It takes about 0.1 eV to lift an electron across the band gap of InAs0.4Sb0.6.

Uranium arsenide has a band gap of 0 eV. It is a metal.

CuPbAsS3 is a semiconductor whose band gap is 1.33 eV.

The conduction band of iridium diarsenide (IrAs2) lies approximately 1.0 eV above its valence band.

The accepted value for the band gap of Pb19As26S58 is about 1.59 eV.

FeAsSe is a semiconductor. Its band gap is 0.6 eV.